PbTe0.45Se0.35S0.2 has a band gap of around 0.34 eV.

PbTe is known to have a band gap of 0.31 eV.